Strontium thiogallate (SrGa2S4) has a wider band gap (4.4 eV) than KSr4B3O9 (3.91 eV). Take the band gap of SrAlSiH to be approximately 0.63 eV. Cu2SrSiS4 has a band gap of 3.04 eV. The band gap of Sr0.98Ba0.02SnO3 (3.97 eV) is narrower than that of SrLiAl3N4 (4.7 eV).